PdRhO₂ has no band gap: it is a metal.

Rh has no band gap: it is a metal.